What is the bandgap of NdZnAsO? It is approximately 1.9 eV. What is the bandgap of Zn₅CdSe₆? It is 2.43 eV. For La₂TiZnO₆, E_g = 3.9 eV. Zn0.76Ga0.24N0.24O0.76 possesses a bandgap of about 2.83 eV.